GeS2 has a wider band gap (3.4 eV) than Mg2Ge0.6Si0.4 (0.75 eV).